Bandgap
- MgWO₄: 4.06 eV
- WC: 0 eV
- SnWO₄ (α): 1.7 eV
- MoWS₄: 1.4 eV
- CsAl0.33W1.67O6: 3.5 eV
- Sr₂WO₅: 4.0 eV
- Ba₂CaWO₆: 3.6 eV
- LaWN₃: 1.2 eV
- Xe: 9.3 eV
- LaY: 0 eV